For Be2SiO4, the band gap is approximately 8.5 eV. What is the band gap of Ti5Si3? It has none, as it is a metal.